Se (hexagonal)'s forbidden gap is around 1.8 eV.

Tl2Sn(AsSe3)2 is characterized by a forbidden gap of 1.08 eV.

Cd0.56Mg0.44Se is a semiconductor. Its forbidden gap is 2.7 eV.

The accepted value for the forbidden gap of Tl4SiSe4 is 1.7 eV.